Measured properties

| formula | Debye temperature [K], experimental |
|---|---|
| BaFe2Se3 (Pnma, polycrystal, calorimetric) | 183 |
| Rh0.8Ru0.2 (Fm-3m, calorimetric) | 454.7 |
| Ni2SiO4 (Pnma, elastic) | 615 |
| Zr2Te2P (R-3m, calorimetric) | 250 |
| Cs (Im-3m) | 38 |
| Gd2Zr2O7 (Fd-3m, elastic) | 513.3 |
| TaFe1.23Te3 (P21/m, monoclinic layered TaFeTe3 type, calorimetric) | 189 |
| ZrCoBi (F-43m, polycrystal, elastic, 295 K) | 314 |